KTaO₃ (perovskite) has a 3.57 eV band gap. KBiSe₂ (alloy)'s band gap is approximately 0.84 eV. K₂Cr₃As₃ has a band gap of 0 eV. It is a metal. Potassium trivanadate (KV₃O₈) is known to have a band gap of approximately 1.91 eV. KGaSnS₄ is characterized by a band gap of 2.1 eV. K₇NbAs₄ has a 1.8 eV band gap. Potassium vanadium trioxide is characterized by a band gap of around 3.1 eV. The conduction band of K₆Sb₁₂O₁₈(SbS₃)₂ lies 2.25 eV above its valence band. KCeSiS₄ is characterized by a band gap of 2.68 eV. Take the band gap of NaK₃Sn₃Se₈ to be about 2.2 eV.